By experiment, one obtains for PdPbO2 (Imma, powder) a unit cell of c = 4.66 Å.

Measurements on C2H6N10O2 (P-1, 298 K) yield a unit cell of a = 4.751 Å, b = 5.91 Å, c = 6.702 Å.

Measurements on FeS2 (Pnnm, marcasite, Pnnm setting, 160 K) yield a unit cell of a = 4.447 Å, b = 5.429 Å, c = 3.385 Å.

By experiment, one obtains for Sr2CuF6 (Cmce) a unit cell of a = 16.446 Å, b = 5.708 Å, c = 5.708 Å, 14.88 Å³ per atom.

Measurements on C8H12 (C2/c, 103 K) yield a unit cell of c = 8.916 Å.

Measurements on SrGe2 (P-3m1) yield a unit cell of a = 4.104 Å, c = 5.165 Å.

Measurements on C6H3N2 (C2/c, 293 K) yield a unit cell of 11.37 Å³ per atom.

By experiment, one obtains for YBaCo4O7 (Pna21, orthorhombic Pbn2_1, Pbn2_1 setting) a unit cell of a = 6.3 Å, b = 10.95 Å, c = 10.19 Å.